Experimental results

Fe (Im-3m, at 4.2 K, by magnetisation measurement) | measured | spin stiffness 280 meV Å²
CrSiTe3 (R-3, give or take 3, a mean over directions, at low temperatures, from magnetisation by Bloch's law, on single crystals) | measured | spin stiffness 20 meV Å²
Ni2MnSn (Fm-3m, by inelastic neutron scattering) | measured | spin stiffness 150 meV Å²